For Cs₂TeBr₄I₂, E_g = 1.73 eV.

With a band gap of about 2.3 eV, CsSn0.28Ge0.72Br3 is a semiconductor.

CsMgCl₃ exhibits a band gap of about 8.5 eV.

The conduction band of CsBr lies 7.3 eV above its valence band.

Cs₂Ga₂Se₅ is a semiconductor whose band gap is 2.08 eV.

Cs2SnCl4.86Br1.14 is a wide-gap material. Its band gap is about 4.03 eV.

CsOs₂O₆ is a metal, with no band gap.

How wide is the band gap in Cs₂FeAgCl₆? It's 1.55 eV.

Another example is CsNiCl₃, with a band gap of 3.51 eV.

CsPbBr2.7Cl0.3 (E_g = 2.36 eV) is a semiconductor.